Measured properties

CrTe (P63/mmc, 2 K) | experimental | saturation moment per atom 1.1 μB
Co2Fe0.7Cr0.3Si (Fm-3m, cubic L2_1 Heusler, 5 K) | experimental | saturation moment per atom 1.2 μB
Hf1.04Mn1.06P0.90 (Pnma, 50 K) | experimental | saturation moment per atom 0.7 μB
Co2MnSn0.75Sb0.25 (Fm-3m, 5 K) | experimental | saturation moment per atom 1.3 μB
Dy(GeRh)2 (I4/mmm, 1.4 K) | experimental | saturation moment per atom 1.6 μB
SrRuO3 (Pnma, orthorhombic distorted perovskite (GdFeO3 type)) | experimental | saturation moment per atom 0.28 μB